composition	work function (measured) [eV]
W (Im-3m, surface, (110) face, bcc)	5.25
GaS (P63/mmc)	5.8